The accepted value for the band gap of Zn0.25Mn0.75Ga2Se4 is 2.52 eV. For BGGSe, the band gap is around 2.22 eV.